For Zr3Pb, the energy gap is zero.

Pb3Yb has no energy gap: it is a metal.

CsPbBr0.6Cl2.4 is a semiconductor. Its energy gap is 2.79 eV.

For Pb5S2I6, the energy gap is 1.8 eV.